formula & method & unit cell \\
\hline
UO3 (P212121) & experiment & a = 5.22 Å \\
PrGe2Rh2 (I4/mmm) & experiment & a = 4.15 Å, c = 10.44 Å, 18.0 Å³ per atom \\
Yb2AlSi2 (P4/mbm) & experiment & a = 6.76 Å \\
CHN2 (P21/c, 93 K) & experiment & 10.4 Å³ per atom \\
CeCrGe3 (P63/mmc, polycrystal, 295 K) & experiment & a = 6.15 Å, c = 5.72 Å \\
CsPbBr3 (Pnma, powder) & experiment & b = 11.76 Å \\
Cs2PoBr6 (Fm-3m) & experiment & a = 10.99 Å \\
GaCuI4 (I-4) & experiment & a = 6.12 Å, c = 11.5 Å, 35.9 Å³ per atom \\
Mg3Nb6O11 (P-3m1) & experiment & a = 6.04 Å, c = 7.47 Å, 11.8 Å³ per atom \\
BaCSNCl (P21/m) & experiment & a = 5.89 Å, b = 4.66 Å, c = 8.64 Å \\
Ni2MnSn (Fm-3m, L2_1 Heusler, 300 K) & experiment & a = 6.05 Å \\
Co3Sn2S2 (R-3m, powder) & experiment & a = 5.37 Å, c = 13.17 Å \\
C10H14N3O8P (P-1, 298 K) & experiment & 10.3 Å³ per atom \\
K2PdC2 (P-3m1, powder, 298 K) & experiment & a = 5.11 Å \\
NdNiO3 (Pnma) & experiment & a = 5.38 Å, b = 7.61 Å, c = 5.39 Å, 11.0 Å³ per atom \\
Al4InN5 (P63mc, 45 nm) & experiment & a = 3.19 Å \\
Li2TiO3 (Fm-3m) & experiment & a = 4.15 Å \\
Ti0.5Zr0.5O2 (Pbcn, alpha-PbO2 type, orthorhombic, 300 K) & experiment & a = 4.82 Å, b = 5.49 Å, c = 5.05 Å \\
ReH13C6BrN3O2 (P21/c, 183 K) & experiment & 9.7 Å³ per atom \\
ZnCr2S4 (Fd-3m) & experiment & a = 9.99 Å, 17.8 Å³ per atom \\
Rb2Pd(IBr2)2 (I4/mmm) & experiment & a = 8.41 Å, c = 9.02 Å \\
Li10Ge(PS6)2 (P42/nmc, 298 K) & experiment & a = 8.72 Å, c = 12.64 Å \\
C10H9N2 (P-1, 296 K) & experiment & 9.9 Å³ per atom \\
Al2SiO5 (P-1) & experiment & a = 7.13 Å, b = 7.85 Å, c = 5.57 Å \\
TiC (Fm-3m, polycrystal) & experiment & a = 4.33 Å \\
CaW0.21Mo0.79O4 (I41/a) & experiment & a = 5.23 Å, c = 11.41 Å \\
Cs2TeW3O12 (P63, 296 K) & experiment & a = 7.33 Å, c = 12.41 Å, 16.0 Å³ per atom \\
Sr7Pt3 (Pnma) & experiment & a = 7.93 Å, b = 24.33 Å, c = 7.1 Å, 34.2 Å³ per atom \\
Na4Co3P4H18O24 (P21/c) & experiment & 9.7 Å³ per atom \\
Cs2ThAs2O8 (I41/amd, 293 K) & experiment & a = 7.32 Å, c = 18.62 Å, 19.2 Å³ per atom \\
Y3Fe5O12 (R-3) & experiment & a = 17.48 Å, c = 10.69 Å, 11.8 Å³ per atom \\
BaFe2As1.3P0.7 (I4/mmm, 300 K) & experiment & a = 3.93 Å, c = 12.81 Å \\